CsHf0.5W1.5O6
Band gap: 3.5 eV

Pd2HfIn
Band gap: 0 eV

BaHf0.64Zr0.36S3
Band gap: 1.96 eV

HfZr2
Band gap: 0 eV

KHfCuS3
Band gap: 1.7 eV

HfSe2
Band gap: 1.13 eV

NaHfCuSe3
Band gap: 1.3 eV

PbHfO3
Band gap: 3.4 eV

CoHf2
Band gap: 0 eV

HfO2
Band gap: 5.8 eV